Band-gap energy
- magnesium metasilicate (MgSiO3): 8.8 eV
- Si4P4Ru: 1.9 eV